Experiments find that Pr4PClO8 (Pmn21, 293 K) has a unit cell of a = 13.15 Å, b = 5.82 Å, c = 5.82 Å, 15.9 Å³ per atom.
Experiments find that Mn3Si0.2P0.8 (I-4) has a unit cell of a = 9.18 Å, c = 4.61 Å.
Experiments find that Se2O5 (P21/c) has a unit cell of 15.8 Å³ per atom.
Experiments find that Sb2Te2.64Se0.36 (R-3m) has a unit cell of a = 4.25 Å, c = 30.34 Å.
Experiments find that NaCN (Pmmn) has a unit cell of c = 4.85 Å.
Experiment gives AgHg2PO4 (Pbam) a unit cell of a = 8.61 Å, b = 9.26 Å, c = 6.15 Å, 15.3 Å³ per atom.
Experiment gives Al2O3 (R-3c) a unit cell of a = 4.76 Å, c = 12.99 Å, 8.5 Å³ per atom.
Experiment gives CaPH5O6 (Cc, 200 K) a unit cell of 9.4 Å³ per atom.
Experiment gives MgCr1.6Rh0.4O4 (Fd-3m, cubic spinel solid solution, 300 K) a unit cell of a = 8.38 Å.
Experiment gives LiBO2 (P21/c) a unit cell of 9.3 Å³ per atom.
Experiments find that YbB12 (Fm-3m, 200 K) has a unit cell of a = 7.46 Å, 8.0 Å³ per atom.
Experiment gives LuB4Rh4 (Ccce) a unit cell of a = 7.41 Å, b = 22.26 Å, c = 7.44 Å, 11.4 Å³ per atom.
Experiment gives C4H3NS3 (P21/c, 150 K) a unit cell of 13.6 Å³ per atom.
Experiment gives YFe2Ge2 (I4/mmm, ThCr2Si2-type tetragonal) a unit cell of a = 3.97 Å, c = 10.46 Å.
Experiment gives LiNi0.2Al0.3Co0.5O2 (R-3m) a unit cell of a = 2.82 Å, c = 14.14 Å.
Experiment gives TaAs (I41md, powder, tetragonal I4_1md, 80 K) a unit cell of a = 3.43 Å, c = 11.63 Å.
Experiment gives Li4NpO5 (I4/m, powder, 298 K) a unit cell of a = 6.7 Å, c = 4.42 Å.
Experiment gives Sr2Ni0.8Zn0.2TeO6 (C2/m) a unit cell of b = 5.59 Å.
Experiment gives Sr2FeO4 (I4/mmm, powder, 300 K) a unit cell of a = 3.86 Å, c = 12.39 Å.
Experiment gives FeSb2 (Pnnm, powder, marcasite, 20 K) a unit cell of a = 5.82 Å, b = 6.51 Å, c = 3.17 Å.
Experiment gives Zn11Co2 (I-43m, 293 K) a unit cell of a = 8.97 Å.
Experiment gives UH3CO6 (P-1) a unit cell of 11.8 Å³ per atom.
Experiment gives Sr3B2S6 (C2/c) a unit cell of 23.0 Å³ per atom.
Experiment gives Hf9Mo4NiO0.84 (P63/mmc) a unit cell of a = 8.65 Å, c = 8.46 Å.
Experiments find that HCO2 (P21/c, 192 K) has a unit cell of 9.7 Å³ per atom.
Experiments find that NaUH2S2O9 (P3221, 296 K) has a unit cell of a = 7.03 Å, c = 12.94 Å, 12.3 Å³ per atom.
Experiment gives Cu2ZnGeS4 (I-4, powder, 295 K) a unit cell of a = 5.34 Å, c = 10.51 Å.
Experiment gives EuGa4 (I4/mmm, BaAl4-type tetragonal, 30 K) a unit cell of a = 4.39 Å, c = 10.65 Å.
Experiments find that Cu0.98InMn0.02Te2 (I-42d, 295 K) has a unit cell of a = 6.21 Å, c = 12.47 Å.
Experiments find that MgY (Pm-3m) has a unit cell of a = 3.8 Å.
Experiments find that VPt3 (Pm-3m) has a unit cell of a = 3.87 Å, 14.5 Å³ per atom.
Experiments find that Yb4Ni2C5 (Pmm2) has a unit cell of a = 3.53 Å, c = 3.66 Å.